The conduction band of K₂ZnS₂ lies about 3.9 eV above its valence band.

K₂Hg₃Sn₂S₈ exhibits a band gap of around 2.4 eV.

The band gap of potassium hexaiodotellurate (K₂TeI₆) (1.38 eV) is narrower than that of K₃Li₂Nb₅O₁₅ (3.2 eV).